[lab-measured] B (Pnnm, powder, orthorhombic gamma-B28): unit cell = a = 5.054 Å, b = 5.62 Å, c = 6.987 Å